BaSi2O2N2
Band gap: 6.6 eV

ThNF
Band gap: 3.0 eV

C10H4N4S4
Band gap: 2.61 eV

Cd2NF
Band gap: 2.48 eV

Sr3.00N0.92O0.060Sb1.00
Band gap: 1.15 eV

Sr(ZnN)2
Band gap: 1.6 eV